For BAs, the band gap is around 1.82 eV.

With a band gap of 0.26 eV, CdSnAs2 is a narrow-gap material.

For LaRu2As2, the band gap is zero.

For CaNi2As2, the band gap is zero.